| Compound | $E_g$ (eV) |
|---|---|
| Tm(FeGe)₂ | 0 |
| TlFeTe₂ | 0.42 |
| LaFe₄As₁₂ | 0 |
| HgGaInS₄ | 2.41 |
| KGaGeSe₄ | 2.32 |
| TlGaSnSe₄ | 1.95 |